| Material | Eg (eV) |
|---|---|
| bismuth telluroiodide | 0.38 |
| Ag₂BiO₃ | 1.25 |